Reported measurements

- Eu (Im-3m, against EuF₃, by Mössbauer spectroscopy, for Eu): isomer shift (lab-measured) -7.3 mm/s
- SnO (P4/nmm, against BaSnO₃, at room temperature, by Mössbauer spectroscopy, on a bulk sample, for Sn): isomer shift (lab-measured) 2.67 mm/s
- NaSbF4 (P21/c, give or take 0.09, against InSb at liquid-nitrogen temperature, by Mössbauer spectroscopy, for Sb): isomer shift (lab-measured) -4.96 mm/s
- FeCr2O4 (Fd-3m, against α-iron, at 298 K, by Mössbauer spectroscopy, on a powder, for Fe): isomer shift (lab-measured) 0.93 mm/s
- FeHO2 (Pnma, against α-iron, at room temperature, by Mössbauer spectroscopy, for Fe): isomer shift (lab-measured) 0.35 mm/s
- BaFe2Se3 (Pnma, against α-iron, at room temperature, by Mössbauer spectroscopy, on a powder, for Fe): isomer shift (lab-measured) 0.504 mm/s